- Bi12SiO20 (I23, at 633 nm): refractive index (measured) 2.53
- ZnTe (F-43m, at 600 nm, 293 K): refractive index (measured) 3.04
- Na2MgAlF7 (Imma, at 589 nm, least principal value): refractive index (measured) 1.346
- BaBr2(H2O)2 (C2/c, at 589 nm, middle principal value): refractive index (measured) 1.732
- Na2MgC2O6 (R-3, at 589 nm, in the basal plane): refractive index (measured) 1.605
- LiOH (P4/nmm, at 589 nm): refractive index (measured) 1.464
- In2O3 (Ia-3, at 589.3 nm): refractive index (measured) 2.093
- CaAl2(SiO4)2 (P-1, at 589 nm, least principal value): refractive index (measured) 1.576